| Compound | Eg (eV) |
|---|---|
| (Al0.11Ga0.89)2O3 | 4.88 |
| Li0.1Zn0.9Ge1.1Ga0.9N3 | 3.1 |
| GaF₃ | 9.8 |
| CuGaSe₂ | 1.68 |